What is the band gap of CsBa2Nb3O10? It is 3.25 eV. BaCdGeSe4 exhibits a band gap of about 1.77 eV. BaHf0.365Zr0.635S3 possesses a band gap of about 1.89 eV. Consider barium fluorobromide, which has a band gap of 8.3 eV. The band gap is 1.97 eV in BaZrN2, against 1.55 eV in Ba2BiInS5. E_g(barium bismuth titanate (BaBi4Ti4O15)) = 3.3 eV. BaC6 is a metal, with no band gap. BaZr0.92Fe0.08O3 is a wide-gap material with a band gap of about 3.2 eV. Ba2Mo15Se19 has no band gap: it is a metal.